Consider SrY2S4, which has a band gap of about 3.1 eV. YCrB4 and Y2Mo4O15 have band gaps of 0.2 and 3.5 eV, respectively. Y2C3 has a band gap of 0 eV. It is a metal. Y5Si3 is a metallic conductor, and has no band gap. LiYF4 exhibits a band gap of about 10.3 eV. YOF possesses a band gap of 7.2 eV. For Y2InSbO7, Eg = 2.62 eV. YPd3 is a metallic conductor, and has no band gap. AgYSiS4 has a 3.18 eV band gap.